Going from Ba2CoO2Ag2Se2 to Ba3S(GeOS3), the band gap rises from 1.49 eV to 3.63 eV.

With a band gap of about 3.07 eV, Li2BaSnS4 is a wide-gap material.

BaRh2 is a metal, with no band gap.

With a band gap of 5.8 eV, BaAl2O4 is an insulator.

Ba3Ir4Ge16 is a metallic conductor, and has no band gap.